Cs4MnSb2Cl12 is characterized by a band gap of 2.98 eV.

$E_g$(Cs2SnCl6) = 3.9 eV.

The accepted value for the band gap of Sr2ZnO2Cl2 is 3.66 eV.

CsPb2Cl3.57Br1.43 has a band gap of 4.1 eV.

CsSnBr2Cl has a band gap of about 2.1 eV.

It takes 9.4 eV to lift an electron across the band gap of LiCl.